Reported measurements

According to lab measurements, KMgF3 (Pm-3m, 298 K) has a bulk modulus of 75.6 GPa.